La3Ru8B6 has a band gap of 0 eV. It is a metal. FeB has a band gap of 0 eV. It is a metal. HoB12 has no band gap: it is a metal. $E_g$(BaZnBO3F) = 5.56 eV. GdRh3B is metallic, so its band gap is 0 eV. For Zn4B6O12Se, $E_g$ = 4.42 eV.